| Compound | Energy gap (eV) |
|---|---|
| RuSb2Te | 1.2 |
| RuGa2 | 0.42 |
| RuW | 0 |
| EuRu4Sb12 | 0 |
| Ru2Sc | 0 |
| LuRu2 | 0 |
| LiAg3(RuO3)2 | 0.1 |
| B2Ru3Th | 0 |
| RuS1.95 | 1.36 |
| CeRuSiH | 0 |